For bismuth titanate, the bandgap is about 3.1 eV. Bismuth silicon oxide (Bi₁₂SiO₂₀) ($E_g$ = 3.25 eV) is a wide-gap material. The valence and conduction bands of AgBi(PS₃)₂ are separated by approximately 1.7 eV. Consider ErV₂BiO₈, which has a bandgap of approximately 2.63 eV.